Measured properties

## YB2Pt2C (I4/mmm)
Experimental results
unit cell: a = 3.79 Å, c = 10.71 Å

## K2NiMo2O8 (Cmce)
Experimental results
unit cell: a = 8.47 Å, b = 19.04 Å, c = 10.84 Å, 16.8 Å³ per atom

## C48H76N2O6 (P-1, 166 K)
Experimental results
unit cell: a = 5.36 Å, b = 10.76 Å, c = 19.56 Å

## BaHo2Te4 (Pnma)
Experimental results
unit cell: a = 13.62 Å, b = 4.43 Å, c = 16.1 Å, 34.7 Å³ per atom

## Na3LiWO5 (P-1)
Experimental results
unit cell: b = 6.03 Å, c = 5.64 Å

## HfH2 (I4/mmm)
Experimental results
unit cell: a = 3.46 Å, c = 4.39 Å, 8.8 Å³ per atom

## Mn3ZnN (Pm-3m, 295 K)
Experimental results
unit cell: a = 3.9 Å

## CeRu4Sb12 (Im-3)
Experimental results
unit cell: a = 9.27 Å

## C13H10N (C2, 150 K)
Experimental results
unit cell: 9.9 Å³ per atom

## BaCo0.75Ni0.25S2 (P4/nmm, 300 K)
Experimental results
unit cell: a = 4.49 Å, c = 8.93 Å

## Zn2SiH2O5 (Imm2)
Experimental results
unit cell: a = 8.39 Å, b = 10.72 Å, c = 5.13 Å, 11.5 Å³ per atom

## HfSn (P213)
Experimental results
unit cell: a = 5.59 Å, 21.9 Å³ per atom

## GeTe (Fm-3m)
Experimental results
unit cell: a = 6.02 Å, 27.3 Å³ per atom

## Cu2FeSnSe4 (I-42m)
Experimental results
unit cell: c = 11.27 Å

## Co2MnGe (Fm-3m, polycrystal)
Experimental results
unit cell: a = 5.75 Å

## BeAlSiHO5 (P21/c)
Experimental results
unit cell: 8.7 Å³ per atom

## Ce0.8La0.2O1.9 (Fm-3m)
Experimental results
unit cell: a = 5.47 Å

## Eu4O4Se3 (P21/c, powder)
Experimental results
unit cell: a = 8.4 Å, b = 7.81 Å, c = 12.64 Å

## CaIr2 (Fd-3m, powder)
Experimental results
unit cell: a = 7.54 Å

## Gd0.5La0.5MnSi (P4/nmm)
Experimental results
unit cell: a = 4.11 Å, c = 7.28 Å

## Ce2Rh3Ga (R-3m, polycrystal)
Experimental results
unit cell: a = 5.62 Å

## InCuSe2 (I-42d)
Experimental results
unit cell: a = 5.79 Å, c = 11.55 Å, 24.2 Å³ per atom

## Ag2NiGaF7 (Imma, powder)
Experimental results
unit cell: a = 7.25 Å, b = 10.28 Å, c = 7.65 Å

## SnH11C6N2Cl3 (P212121, 293 K)
Experimental results
unit cell: a = 8.33 Å, b = 9.13 Å, c = 14.61 Å, 12.1 Å³ per atom

## Gd0.99Bi0.01VO4 (I41/amd)
Experimental results
unit cell: a = 7.21 Å, c = 6.35 Å

## EuPd2Si2 (I4/mmm, powder, 295 K)
Experimental results
unit cell: a = 4.24 Å, c = 9.88 Å

## H13C5NO (P21/c, 205 K)
Experimental results
unit cell: 8.2 Å³ per atom

## Na3SbS4 (P-421c, powder, tetragonal)
Experimental results
unit cell: a = 7.16 Å, c = 7.29 Å

## Sm2Ti2O7 (Fd-3m, powder, cubic pyrochlore, 300 K)
Experimental results
unit cell: a = 10.24 Å

## MnCuO2 (C2/m, powder)
Experimental results
unit cell: b = 2.88 Å, c = 5.89 Å

## Ni3Sn2S2 (R-3m)
Experimental results
unit cell: a = 5.46 Å, c = 13.19 Å

## Na2BiAu (Cmcm)
Experimental results
unit cell: a = 9.45 Å